How wide is the band gap in Ba2BiInS5? It's 1.55 eV. Bi2S3 is a semiconductor whose band gap is 1.3 eV. How wide is the band gap in Rb6(PS5)(P2S10)? It's 2.3 eV. How wide is the band gap in CuInS0.8Se1.2? It's around 1.09 eV.